The band gap is 2.5 eV for Zn0.07Cd0.93S, 0 eV for ZrZn2, 1.8 eV for ZnCe6Si2S14 and 0 eV for HfZn2.